Pb0.6Ge0.4Se is a narrow-gap material with a band gap of 0.4 eV. Ge2Pd2Yb is metallic, so its band gap is 0 eV. Rubidium germanium chloride has a band gap of 3.9 eV. UCu2Ge2 has no band gap: it is a metal.